Band gap
- CuIn2Se3.5: 1.22 eV
- Li3InP2: 1.99 eV